Some typical values of the bandgap are 2.43 eV for Hg3AsS4Br and 3.1 eV for Ba1.812H2.618Br.